Table 7. Band gap of some solids
Material	E_g (eV)
MgSiN2	5.6
Li0.02Mg0.99Zr0.99N2	2.0